compound	core-level binding energy (lab-measured) [eV]
Bi2O2Se (I4/mmm, for the 4f7/2 line, counted from the valence band's top, by x-ray photoemission, on a film, for Bi)	157.94
Co (P63/mmc, for the 2p3/2 line, counted from the Fermi level, by x-ray photoemission, on a sputtered and annealed pure metal, for Co)	778.3
Ni (Fm-3m, give or take 0.2, for the 2p3/2 line, counted from the Fermi level, for Ni)	852.65
Fe (Im-3m, for the 2p3/2 line, counted from the Fermi level, for Fe)	706.8